Values from experiment

[measured] Cu (Fm-3m): Intrinsic stacking-fault energy of fcc Cu with 13.0 at.% of the Cu replaced by Al; absolute value, positive means the fault costs energy (lowered from 43 mJ/m2 in pure Cu): value = 6 mJ/m2
[measured] Co (P63/mmc, film): Leading (sin^2) surface magnetic anisotropy constant of bare Co films on Ir(111), the coefficient of 1/thickness in the anisotropy energy density; sum of the free surface and the Co/Ir interface, positive favours perpendicular magnetisation: value = 0.64 mJ/m2